| composition | unit cell, measured |
|---|---|
| Ca3PCl3 (Pm-3m) | a = 5.68 Å |
| C10H8Cl4N2Pd (P-1, 150 K) | 13.3 Å³ per atom |
| Mo0.760Ti0.226C0.014 (Im-3m) | a = 3.15 Å |
| RbLiZnS2 (I4/mmm) | a = 4.05 Å, c = 13.54 Å |
| ScFe4P2 (P42/mnm) | a = 6.96 Å |
| VO2 (P21/c, monoclinic M1, 300 K) | a = 5.35 Å, b = 4.53 Å, c = 5.38 Å |
| C9H5BrNO2 (P21/c, 293 K) | 11.9 Å³ per atom |
| Li2BeF4 (R-3) | a = 13.29 Å, c = 8.91 Å, 10.8 Å³ per atom |
| Ho4FeGa12 (Im-3m) | a = 8.51 Å |
| LiAl(SiO3)2 (P6222) | a = 5.23 Å, c = 5.46 Å |
| Sr2ZnWO6 (P21/c) | 12.5 Å³ per atom |
| RbNiCl3 (P63/mmc, 20 K) | a = 6.93 Å, c = 5.89 Å |